TaReSi has a band gap of 0 eV. It is a metal. With a band gap of about 8.5 eV, Be2SiO4 is an insulator. It takes 4.9 eV to lift an electron across the band gap of BaYSi4N7. E_g(Tl4SiS4) = 2.2 eV. The band gap of URhSi is 0 eV, as it is metallic. CeNi9Si4 is metallic, so its band gap is 0 eV. Going from Al4SiC4 to Si3N4, the band gap rises from 2.5 eV to 5.05 eV. V5Si3 is a metal (E_g = 0 eV). The conduction band of Mg0.457Mn0.543SiN2 lies 3.6 eV above its valence band.